The band gap is 7.08 eV for GdAl3(BO3)4 and 4.81 eV for Sr4Ta2O9.